The accepted value for the band gap of Bi2MoO6 is around 2.7 eV. What is the band gap of Mo5Si3? It has none, as it is a metal. Ag2Mo2O7 is a semiconductor whose band gap is 2.63 eV. The conduction band of NiMoO4 (C2/m) lies 2.2 eV above its valence band. The band gap of Mo2N is 0 eV, as it is metallic. For Dy2Mo2O7, the band gap is approximately 0.17 eV.